## SmFe10.5Mo1.5 (I4/mmm)
Measured results
unit cell: a = 8.561 Å, c = 4.783 Å

## La3InO (Pm-3m, powder)
Measured results
unit cell: a = 5.072 Å